For ScNb(PbO3)2, the band gap is 3.2 eV. Scandium sesquiselenide (Sc2Se3) is a semiconductor whose band gap is 2.13 eV.